BiSeI has a forbidden gap of approximately 1.32 eV. Ba1.8H2.6I is a wide-gap material with a forbidden gap of 3.1 eV.